For Ru2Ge3 (high-temperature), E_g = 0.34 eV. The valence and conduction bands of Ge2SeS are separated by 1.28 eV.